CrSi is a metal (Eg = 0 eV). CeFe9Si4 has a bandgap of 0 eV. It is a metal. What is the bandgap of Mo5Si3? It has none, as it is a metal. For RuSiTa, the bandgap is zero.